Chromium niobate is a semiconductor. Its gap is 2.39 eV. Te2V2O9 possesses a gap of 2.0 eV.